Li6PS5I is characterized by a forbidden gap of approximately 3.91 eV.

The forbidden gap in Bi2BrIO2 amounts to 1.86 eV.

The forbidden gap of Nb3Se12I (0.2 eV) is narrower than that of iodine (I) (1.3 eV).

How wide is the forbidden gap in RbAu(IO3)4? It's 2.5 eV.

The forbidden gap of Rb2SnBr5.5I0.5 is 2.29 eV.